Values from experiment

As measured, BPO4 (I-4, tetragonal I-4, in the basal plane, 300 K) is found to have an electronic permittivity of 2.7.

As measured, AgCl (Fm-3m) is found to have an electronic permittivity of 4.

As measured, CoTiO3 (R-3, ilmenite, along c, 300 K) is found to have an electronic permittivity of 4.08.

As measured, CoF2 (P42/mnm, rutile, in the basal plane, 300 K) is found to have an electronic permittivity of 2.25.